compound, source, pressure slope of the gap [meV/GPa]
"As2S3 (P21/c, from the optical gap)", lab-measured, -140